Table 8. Forbidden gap of some solids
Material	E_g (eV)
dysprosium orthovanadate	3.72
scandium orthovanadate	3.49
vanadium	0
sodium vanadium trioxide (NaVO₃)	3.1
Sr₂V₂Se₃O₁₃	2.96
hexavanadium tridecaoxide	0.12
VN0.80	0
vanadyl molybdate (VMoO₅)	1.6
nickel orthovanadate	2.29
VNi₂Al	0